{"formula": "Na2IrO3 (C2/m, for Ir)", "source": "measured", "ordered moment [μB]": 0.22}
{"formula": "NpSe (Fm-3m, for Np)", "source": "measured", "ordered moment [μB]": 1.3}